Experimental results

TePb (Fm-3m, polycrystal, 773 K): Solubility limit of S on the Te sites of PbTe at 500 degC, as the S content (uncertainty 1) of the PbTe-rich phase in equilibrium with the PbS-rich phase after a 72 h anneal | measured | value 7 % of Te sites